SrRuO3 is metallic, so its band gap is 0 eV.

The accepted value for the band gap of TiSiRu2 is 0.24 eV.

The conduction band of RuSi0.5Ge0.5 lies 0.2 eV above its valence band.

The accepted value for the band gap of RuGe is about 0.15 eV.

NbRuSi is metallic, so its band gap is 0 eV.

Mo4Ru2Se8 (Eg = 1.3 eV) is a semiconductor.

For AlRu, the band gap is zero.

Ru2Th is a metal, with no band gap.

Nb2Ru3 is a metallic conductor, and has no band gap.

CeRu2Ge2 is a metal (Eg = 0 eV).